When CsFe2Se3 (Cmcm, 4 K) is measured, the unit cell is c = 5.666 Å.
When Cs2SnCu3F12 (R-3m, powder, rhombohedral kagome, hexagonal setting, 300 K) is measured, the unit cell is a = 7.132 Å, c = 20.367 Å.
When TiFe0.4Ni1.6Al (Fm-3m, Heusler, Fe/Ni mixed on 8c, Ti/Al ordered) is measured, the unit cell is a = 5.889 Å.
When CeIn2Pd3 (Pnma) is measured, the unit cell is a = 10.265 Å, b = 4.623 Å, c = 9.878 Å, 19.53 Å³ per atom.
When Na2AgSb (Cmcm) is measured, the unit cell is a = 9.292 Å, b = 7.903 Å, c = 5.773 Å.
When N2H10MnC10Cl4 (C2/c, 173 K) is measured, the unit cell is 11.41 Å³ per atom.
When Er2BiO2 (I4/mmm, powder) is measured, the unit cell is a = 3.845 Å.
When Ta4Si0.839C3 (P63/mmc) is measured, the unit cell is a = 3.136 Å, c = 22.562 Å.
When Fe2H8C2S4N8O7 (P-1, 100 K) is measured, the unit cell is 12.80 Å³ per atom.
Researchers measured Ta0.1Mo0.9B2 (P6/mmm) and found that its unit cell is a = 3.051 Å.
Researchers measured Sr2TiZrO6 (I4/mcm) and found that its unit cell is a = 5.674 Å, c = 8.013 Å.
When HgH4C4(NCl)2 (Imma) is measured, the unit cell is a = 7.458 Å, b = 7.167 Å, c = 13.136 Å.
When La2C(NO)2 (I4/mmm, powder) is measured, the unit cell is a = 4.096 Å, c = 12.333 Å.
When Ba3Sc1.5In0.5Cu2S2O5 (I4/mmm) is measured, the unit cell is a = 4.158 Å.
When PrH3CSO7 (P43, 296 K) is measured, the unit cell is a = 6.987 Å, c = 11.737 Å, 11.02 Å³ per atom.
Researchers measured Re4Rh (P63/mmc) and found that its unit cell is a = 2.757 Å, c = 4.405 Å.
When LiV3Te2O12 (P-1, 120 K) is measured, the unit cell is 12.83 Å³ per atom.
Researchers measured CsNaSnF6 (Pbcn) and found that its unit cell is a = 8.352 Å, b = 13.389 Å, c = 11.206 Å, 17.40 Å³ per atom.
Researchers measured CeAu4.6Cd1.4 (I4/mmm) and found that its unit cell is a = 7.146 Å, c = 5.455 Å.
Researchers measured Co3Sn0.6In1.4S2 (R-3m) and found that its unit cell is a = 5.317 Å, c = 13.57 Å.
When Mn2SiO4 (Pnma, powder) is measured, the unit cell is a = 10.599 Å, b = 6.253 Å, c = 4.901 Å.
When Re3Ge6.6Ga0.4 (Cmcm, doped, orthorhombic Re3Ge7 type, 300 K) is measured, the unit cell is a = 3.232 Å, b = 9.068 Å, c = 21.823 Å.
Researchers measured Sr(NO3)2 (Pa-3, 293 K) and found that its unit cell is a = 7.781 Å.
Researchers measured YB4Mo (Pbam) and found that its unit cell is a = 6.016 Å, b = 11.65 Å, c = 3.598 Å, 10.51 Å³ per atom.